The band gap of K₂Cu₂GeS₄ is around 2.3 eV. The conduction band of K₂Au₄CdS₄ lies around 2.79 eV above its valence band. The band gap of potassium hexabromotellurate (K₂TeBr₆) (2.17 eV) is narrower than that of potassium calcium niobate (3.5 eV).